LiZnP
Gap: 2.04 eV

Li0.5Ag0.5GaSe2
Gap: 2.2 eV

Cs2LiYBr6
Gap: 5.7 eV

Li3Bi
Gap: 0.7 eV

LiBr
Gap: 7.6 eV

Li2ZnGeSe4
Gap: 2.5 eV

Li2EuGeS4
Gap: 2.54 eV

LiNb0.11Ta0.89O3
Gap: 4.01 eV

Li2ZrTeO6
Gap: 4.06 eV

LiAsSe2
Gap: 1.06 eV